The valence and conduction bands of KEuSiS4 are separated by about 1.72 eV. Cu2.03Zn1.04Ge0.66Si0.31Se4 (Eg = 1.47 eV) is a semiconductor. Si3(BiO3)4 (Eg = 4.35 eV) is a wide-gap material. For PrSi2, the bandgap is zero.